It takes 2.4 eV to lift an electron across the band gap of CuGa3S5.

The band gap is 3.0 eV in LaMg6Ga6S16, against 2.43 eV in cadmium selenogallate.

Consider gallium monophosphide, which has a band gap of around 2.26 eV.

Dy3GaS6 and gallium nitride (GaN) have band gaps of 2.8 and 3.4 eV, respectively.

The band gap of HfV2Ga4 is 0 eV, as it is metallic.

Gallium (Ga) is a metal, with no band gap.

CuAlGaO4's band gap is 1.87 eV.

UPd2Ga is metallic, so its band gap is 0 eV.